The energy gap is 0 eV for CeAl2, 1.8 eV for KCuCe2S6, 0.3 eV for Sr2CeIrO6, 2.4 eV for Ce2O3, 2.1 eV for Ce2TeO2 and 0.3 eV for CeOs4P12.